Cd(LuS2)2 has a 2.5 eV forbidden gap. Li2TeS3 is a semiconductor whose forbidden gap is 1.95 eV. For LiZnAs, the forbidden gap is around 1.51 eV. Li2CoSnS4 possesses a forbidden gap of approximately 2.42 eV.